Band gap
- BaPtP: 0 eV
- InAs0.76P0.24: 0.61 eV
- Th₃P₄: 0.43 eV
- KH₂PO₄: 7.0 eV
- KBiP₂S₆: 2.3 eV
- TiOsP: 0 eV
- CeCd₃P₃: 0.75 eV
- Cd3As1.32P0.68: 0.23 eV
- BaGe₇P₁₂: 1.6 eV
- GaP: 2.26 eV